Li2Mg2Ge2S6 is known to have a band gap of 3.18 eV.

TlMg has no band gap: it is a metal.

MgAgSb is known to have a band gap of 0.16 eV.

Take the band gap of CsMgCl3 to be 8.5 eV.

The conduction band of Cu2MgSiS4 lies 3.2 eV above its valence band.

CaMg2N2 is characterized by a band gap of around 3.2 eV.

What is the band gap of MgDy2S4? It is 2.38 eV.

It takes 2.7 eV to lift an electron across the band gap of Ba2MgMoO6.

The conduction band of Eu(MgBi)2 lies 0.3 eV above its valence band.

The valence and conduction bands of Cs2MgGe3Se8 are separated by 2.04 eV.